Reported measurements

In the laboratory, Li2SnS3 (C2/c) shows a band gap of 2.38 eV.
According to lab measurements, NiO0.95F0.05 (R-3m, film, optical measurement) has a band gap of 3.71 eV.
According to lab measurements, BaZrS3 (Pnma, film, orthorhombic distorted perovskite, photoconductivity spectroscopy) has a band gap of 1.9 eV.
In the laboratory, PbTe (Fm-3m, rock salt, earlier experiment (Expt. column of Table 1), 300 K) shows a band gap of 0.32 eV.
In the laboratory, BaSrZnWO6 (Fm-3m, powder, diffuse reflectance, 295 K) shows a band gap of 3.5 eV.
According to lab measurements, SrGeO3 (Pm-3m, cubic perovskite) has a band gap of 2.7 eV.
In the laboratory, Re3Se4Cl (P-1, scanning tunnelling spectroscopy) shows a band gap of 1.58 eV.
According to lab measurements, Al0.2Ga0.8N (P63mc, photoluminescence peak) has a band gap of 3.81 eV.
In the laboratory, ZnSe (P63mc, optical transmission, 15 K) shows a band gap of 2.87 eV.
According to lab measurements, CuInTe2 (I-42d, absorption edge from transmission and reflection, 293 K) has a band gap of 0.97 eV.
In the laboratory, PbIn6Te10 (P3221, optical absorption) shows a band gap of 0.96 eV.
In the laboratory, Ga2Se1.2Te1.8 (F-43m, optical absorption edge) shows a band gap of 1.3 eV.
In the laboratory, WTe2 (Pmn21, monolayer, 1T' monolayer, ARPES) shows a band gap of 0.06 eV.
According to lab measurements, AgGaS2 (I-42d, powder, UV-visible diffuse reflectance) has a band gap of 2.67 eV.
According to lab measurements, PbS (Fm-3m, nanostructure, 7 nm) has a band gap of 0.56 eV.
According to lab measurements, Zn0.9Mn0.1Ga2Se4 (I-42m, temperature-dependent optical absorption, 0 K) has a band gap of 2.34 eV.
According to lab measurements, CdS (P63mc, nanostructure, hexagonal (wurtzite), UV-vis absorption) has a band gap of 2.46 eV.
In the laboratory, GaTe0.6Se0.4 (C2/m, micro-photoluminescence) shows a band gap of 1.78 eV.
According to lab measurements, SnS1.4Se0.6 (P-3m1, optical absorption, 300 K) has a band gap of 1.65 eV.
In the laboratory, NpO2 (Fm-3m, film, optical absorption, 295 K) shows a band gap of 2.85 eV.
According to lab measurements, Zn0.84Mg0.16O (P63mc, film, spectroscopic ellipsometry) has a band gap of 3.43 eV.
According to lab measurements, BiO2 (C2/c, powder) has a band gap of 2.0 eV.
In the laboratory, AgAlSe2 (I-42d) shows a band gap of 2.5 eV.
In the laboratory, GeSe (Pnma, powder, optical reflectance) shows a band gap of 1.08 eV.
According to lab measurements, Ga0.4In1.6Se3 (P61, position of the exponential absorption edge (optical pseudogap), along c, 295 K) has a band gap of 2.01 eV.
According to lab measurements, Ni0.96Li0.04O (R-3m, film, optical absorption) has a band gap of 3.74 eV.
According to lab measurements, Sn(IO3)4 (P-1) has a band gap of 3.96 eV.
In the laboratory, AsP (Cmce, FTIR absorption) shows a band gap of 0.23 eV.
According to lab measurements, AgBiS2 (Fm-3m, UV-Vis-NIR absorption, 295 K) has a band gap of 0.98 eV.
According to lab measurements, TaNO (P21/c, powder, optical) has a band gap of 2.25 eV.
In the laboratory, Pb2Pd(SeO3)2Cl2 (P21/c, powder, diffuse reflectance absorption edge) shows a band gap of 1.96 eV.
According to lab measurements, GaAs (F-43m, film, zincblende, photoluminescence, 300 K) has a band gap of 1.41 eV.